The valence and conduction bands of magnesium nickel hydride (Mg2NiH4) are separated by approximately 1.68 eV.

$E_g$(Mg0.457Mn0.543SiN2) = 3.6 eV.